The band gap is 3.76 eV for SrSn(PO4)2, 3.1 eV for Li2SrSnS4, 0.94 eV for copper cadmium tin selenide (Cu2CdSnSe4), 3.9 eV for stannous chloride (SnCl2), 1.4 eV for CuAgZnSnS4, 1.72 eV for Cu2BaSnSe4, 0 eV for Ca3Rh4Sn13, 0.25 eV for SrIr4In2Ge4, 0.89 eV for Sr3BiN and 1.0 eV for strontium boride.